composition, source, elastic constant C14 [GPa]
MgCO3 (R-3c), measured, -19